Table 9. Band gap of some solids
Material	$E_g$ (eV)
Li₂IrO₃	0.34
Ba₂WO₅	3.9
V₅O₉	0.2
CeTi₂O₆	2.7
GeO₂ (rutile)	4.68
K₆Sb₁₂O₁₈(SbS₃)₂	2.25
Gd₄Ti(SeO)₄	0.38
CuWO₄	2.3
Tl₂O₃	1.4
Lu0.5Tb0.5VO4	3.0